The band gap of FeS is 0.1 eV.

The conduction band of Cr₂S₃ lies 0.9 eV above its valence band.

With a band gap of 2.15 eV, CaCe₂S₄ is a semiconductor.

LaS0.108Se0.892F exhibits a band gap of approximately 2.23 eV.

The valence and conduction bands of AgCdAsS₃ are separated by 2.2 eV.

Ge₂SeS is characterized by a band gap of around 1.28 eV.